The forbidden gap of Ge0.825Sn0.175 is 0.38 eV.

The accepted value for the forbidden gap of Pb0.97Sn0.03Se is 0.24 eV.

Cs2Sn0.5Ti0.5Br6 ($E_g$ = 1.82 eV) is a semiconductor.

The forbidden gap of Cu3NaSn2O6 is about 2.2 eV.

Calcium stannate is a wide-gap material with a forbidden gap of 4.4 eV.

Another example is KBa2SnS4Cl, with a forbidden gap of approximately 2.3 eV.

The forbidden gap of In4SnSe4 (1.6 eV) is narrower than that of gadolinium stannate (4.9 eV).

What is the forbidden gap of SrSnP? It has none, as it is a metal.

$E_g$(SnS1.76Se0.24) = 1.95 eV.